Values from experiment

Measurements on Cu2Ga0.07Ge0.93Se3 (Imm2, 295 K) yield a mean speed of sound of 2.2 km/s.
Measurements on LuAuSn (F-43m, polycrystal) yield a mean speed of sound of 2.2 km/s.
Measurements on Pb0.3Sn0.7Se0.3Te0.7 (Fm-3m) yield a mean speed of sound of 2 km/s.
By experiment, one obtains for YTaO4 (C2/c, polycrystal) a mean speed of sound of 2.9 km/s.
Measurements on Au (Fm-3m) yield a mean speed of sound of 1.4 km/s.
By experiment, one obtains for TiB1.97 (P6/mmm) a mean speed of sound of 8.3 km/s.